Gd₃Al₅O₁₂ has a wider bandgap (5.87 eV) than Ag₂In₂GeSe₆ (1.55 eV). GdPdBi possesses a bandgap of 0.08 eV. Gd₂SnSe₅ is characterized by a bandgap of 1.7 eV. Take the bandgap of Gd₂SO₂ to be around 4.6 eV. What is the bandgap of GdRh₃C? It has none, as it is a metal.